The gap of silver indium selenide (1.23 eV) is narrower than that of SnS1.2Se0.8 (1.71 eV). What is the gap of LaS0.813Se0.187F? It is 2.53 eV. Zn0.92Cd0.08Se has a gap of 2.61 eV. The valence and conduction bands of Gd1.05Sc0.95Se3 are separated by 1.2 eV. PrLuSe3 possesses a gap of 1.56 eV.